By experiment, one obtains for C7H12Si (C2/m, 173 K) a unit cell of 10.3 Å³ per atom. By experiment, one obtains for Ce0.77La0.23O1.885 (Fm-3m) a unit cell of a = 5.47 Å. Measurements on FeZn13 (C2/m) yield a unit cell of a = 13.42 Å, b = 7.61 Å, c = 5.06 Å. Measurements on Rb3Ti3Te11 (P21/c, 153 K) yield a unit cell of 34.5 Å³ per atom. By experiment, one obtains for YNiGa3Ge (I4/mmm) a unit cell of a = 4.17 Å, c = 23.71 Å. Measurements on KCN7 (P21/c, 100 K) yield a unit cell of 14.4 Å³ per atom. Measurements on KCe5C2Cl10 (P21/c) yield a unit cell of 30.6 Å³ per atom. Measurements on LiFe0.2Mn1.8O4 (Fd-3m) yield a unit cell of a = 8.25 Å. By experiment, one obtains for RbTeAu (P63/mmc) a unit cell of a = 4.68 Å, c = 10.38 Å, 32.8 Å³ per atom. Measurements on La2B5H7C4O14 (Cc, 293 K) yield a unit cell of 11.2 Å³ per atom. Measurements on NbSe2Br2 (P-1) yield a unit cell of 26.1 Å³ per atom. By experiment, one obtains for Tl3B3Se10 (P-1) a unit cell of 24.9 Å³ per atom. By experiment, one obtains for BaSnO3 (Pm-3m, film, 100 nm, in the basal plane) a unit cell of a = 4.13 Å. By experiment, one obtains for ReB2 (P63/mmc, powder, 300 K) a unit cell of a = 2.9 Å, c = 7.47 Å. By experiment, one obtains for Mn2AlB2 (Cmmm, powder) a unit cell of a = 2.92 Å, b = 11.07 Å, c = 2.9 Å. By experiment, one obtains for Er10RhCd3 (P63/mmc) a unit cell of a = 9.51 Å.